Values from experiment

formula, source, value [vacancies per Pr site]
PrNi2 (Fd-3m): Fraction x of Pr sites that are spontaneously vacant in single-phase Pr(1-x)Ni2; the Pr vacancies order on the 4a site (about 10% occupied) of a doubled F-43m supercell of the C15 Laves structure, measured, 0.056